BiLi is a metal, with no energy gap. The valence and conduction bands of Al2Ag2Bi2S3Cl8 are separated by about 2.2 eV.